The conduction band of GaV₄Se₈ lies about 0.17 eV above its valence band. Ga₄SnSe₇ possesses a band gap of about 2.55 eV. The valence and conduction bands of RuGa₂ are separated by approximately 0.42 eV. InGaZnO₄'s band gap is 3.5 eV. Another example is Sr₂GaSbO₆, with a band gap of 3.83 eV. LiGa₂Ir is metallic, so its band gap is 0 eV.